| formula | value [K], measured |
|---|---|
| Sr2FeMoO6 (I4/m, film, 160 nm): Ferrimagnetic Curie temperature of a 160 nm Sr2FeMoO6 film on SrTiO3(001), against about 400 K for the polycrystalline bulk target; the authors put the difference down to antisite disorder and oxygen vacancies | 320 |
| La3GaFeS7 (P63, powder): Approximate temperature of the maximum in magnetisation over field, M/H, ascribed to short-range magnetic correlations within the one-dimensional Fe chains (not a long-range ordering temperature) | 180 |
| KMnF3 (Pm-3m): Neel temperature of the second-order transition from paramagnet to antiferromagnet on cooling; the crystal is cubic above 186 K and has slight octahedral tilts at this temperature | 86.6 |
| MnB (Pnma, polycrystal): Ferromagnetic Curie temperature with 60% of the Mn replaced by Fe (567 K in undoped MnB) | 741 |
| CoI2 (P-3m1): Néel temperature (antiferromagnetic order) of CoI2 under pressure just below the magnetic collapse at about 12.5 GPa, a tenfold rise from 12 K at ambient pressure | 125 |
| K2SnCl6 (P4/mnc, powder): Temperature below which the monoclinic P21/n (P21/c, No. 14) phase is stable; first-order transition, reached on cooling from tetragonal P4/mnc through an intermediate C2/c phase that exists between 260 K and this temperature | 255 |
| Ba(FeAs)2 (I4/mmm): Neel temperature (antiferromagnetic spin-density-wave order, about 135 K) of BaFe2As2 with Zn on about 7% of the Fe sites, not the As site; the resistivity kink is very similar to that of undoped BaFe2As2 | 135 |
| GdBi (Fm-3m, film, 5 nm, (111) face): Approximate Néel temperature (antiferromagnetic order), from the resistivity kink, of a 5 nm GdBi (111) film on BaF2, capped with BaF2; unchanged on thinning from 40 nm to 5 nm (bulk crystal 28 K) | 30 |